| Compound | Eg (eV) |
|---|---|
| Li2CdSnS4 | 3.26 |
| LiNb0.55Ta0.45O3 | 3.97 |
| Li3TaO4 | 4.65 |
| Li2O2 | 3.0 |
| Li | 0 |
| LiMn2O4 | 1.2 |
| LiGa0.55In0.45Te2 | 1.84 |
| Li4P2S6 | 3.74 |
| Li2BaSnSe4 | 2.18 |
| Li2Co(WO4)2 | 2.96 |